{"formula": "KCo2As2 (I4/mmm)", "source": "measured", "unit cell": "a = 3.79 Å"}